Take the bandgap of TaO2F to be 4.1 eV. LiTaO3 is characterized by a bandgap of 4.7 eV. What is the bandgap of Ba3Ta2Se9? It is 1.6 eV. E_g(K3Ta2AsS11) = 2.21 eV. LiTa3(Bi2O7)2 exhibits a bandgap of approximately 3.5 eV. TaN is a metal (E_g = 0 eV).